SrCu2O2 has a 3.3 eV bandgap. SrPtAs is a metal, with no bandgap.